Experiments find that RbPbI3 (Pnma, film) has an electronic permittivity of 4.82.

Experiment gives Ga2O3 (C2/m, along c) an electronic permittivity of 3.574.

Experiments find that MoS2 (P63/mmc, in the basal plane) has an electronic permittivity of 15.2.

Experiments find that PbSe (Fm-3m) has an electronic permittivity of 23.

Experiments find that YbF3 (Pnma, along c, 295 K) has an electronic permittivity of 2.397.

Experiments find that Eu(CdAs)2 (P-3m1, in the basal plane, 10 K) has an electronic permittivity of 11.8.

Experiments find that Sr2VO4 (I4/mmm, ceramic, tetragonal K2NiF4-type, 13 K) has an electronic permittivity of 5.93.

Experiment gives Fe2SiO4 (Pnma, along a, 295 K) an electronic permittivity of 3.35.

Experiments find that AlN (P63mc, film, in the basal plane) has an electronic permittivity of 4.3.

Experiment gives Pr2MgSnO6 (P21/c, ceramic, monoclinic B-site ordered double perovskite, 300 K) an electronic permittivity of 4.1.

Experiments find that Zn2SnO4 (Fd-3m, film) has an electronic permittivity of 4.13.

Experiments find that AgCl (Fm-3m) has an electronic permittivity of 3.97.

Experiment gives NdFeO3 (Pnma, orthorhombic perovskite, along b, 300 K) an electronic permittivity of 5.53.

Experiments find that GaS (P63/mmc, beta, hexagonal layered, in the basal plane, 300 K) has an electronic permittivity of 6.54.

Experiment gives CsLiMoO4 (F-43m, from refractive indices by prism coupling, on a single crystal) an electronic permittivity of 2.47.

Experiment gives PbS (Fm-3m) an electronic permittivity of 17.

Experiments find that MnF2 (P42/mnm, rutile, along c) has an electronic permittivity of 2.25.

Experiments find that LiNbO3 (R3c, along c) has an electronic permittivity of 4.6.

Experiments find that Si(Bi3O5)4 (I23) has an electronic permittivity of 5.7.

Experiments find that BaSnO3 (Pm-3m, cubic perovskite, 300 K) has an electronic permittivity of 4.3.

Experiments find that MnBi0.14Sb1.86Te4 (R-3m, layered septuple-layer rhombohedral, in the basal plane, 5 K) has an electronic permittivity of 37.5.

Experiments find that MoS2 (P63/mmc, along c) has an electronic permittivity of 6.2.

Experiments find that Bi2Se1.8Te0.7 (R-3m, rhombohedral layered solid solution) has an electronic permittivity of 27.

Experiment gives Bi2Se3 (R-3m, in the basal plane) an electronic permittivity of 29.

Experiments find that TbMnO3 (Pnma, orthorhombic distorted perovskite, along a) has an electronic permittivity of 5.07.

Experiment gives Pb1.83Mg0.29Nb1.71O6.39 (Fd-3m, ceramic, cubic pyrochlore, 300 K) an electronic permittivity of 5.87.

Experiments find that Y2SiO5 (C2/c, middle principal value) has an electronic permittivity of 3.12.

Experiment gives SnP2S6 (R3, along c) an electronic permittivity of 4.551.

Experiment gives Cr2HgS4 (Fd-3m) an electronic permittivity of 8.5.

Experiment gives CdF2 (Fm-3m) an electronic permittivity of 2.4.

Experiments find that Bi2Te3 (R-3m, in the basal plane) has an electronic permittivity of 85.

Experiment gives Al0.12Ga0.38In0.5P (F-43m, 300 K) an electronic permittivity of 8.81.